NbBr5 is a semiconductor. Its forbidden gap is approximately 2.0 eV.

NbO2F possesses a forbidden gap of approximately 3.2 eV.